Cs3Bi2Br6.75Cl2.25 ($E_g$ = 2.67 eV) is a semiconductor. $E_g$(Cs3Sb1.48Bi0.52Cl9) = 2.83 eV. With a band gap of 2.67 eV, CsCdTbSe3 is a semiconductor. CsSnBr2Cl is a semiconductor with a band gap of around 2.1 eV. Cs4PbBr6 is a wide-gap material. Its band gap is 3.9 eV. CsCu5S3 is a semiconductor whose band gap is about 1.41 eV.